Measured properties

By experiment, one obtains for Al2SiO4F2 (Pnma, 298 K) a unit cell of a = 8.826 Å, b = 8.378 Å, c = 4.66 Å, 9.57 Å³ per atom.